Fe (Im-3m): Average local magnetic moment of a Mn solute atom in bcc Fe with 2.0 at.% Mn at room temperature (positive = parallel to the Fe magnetisation) | experimental | value 0.6 muB per Mn atom
SiC (P63mc, 6-layer polytype): Magnetic moment per Mn atom in 6H-SiC implanted with 5e16 Mn ions per cm2 (80 keV, 365 degC); the layer carries implantation damage and only part of the Mn is on Si sites | experimental | value 0.2 muB per Mn atom